Table 2. Band gap of some solids
Material	Eg (eV)
cesium lithium yttrium chloride (Cs2LiYCl6)	7.5
Li2La2Ti3O10	3.64
lithium aluminum selenide	3.6
CaLiAu	0
lithium bismuthide	0.7
lithium zinc phosphide (LiZnP)	2.04
lithium triborate	7.78
Li2SnTeO6	4.0
LiCu3TiSe4	1.86
lithium bromide (LiBr)	7.6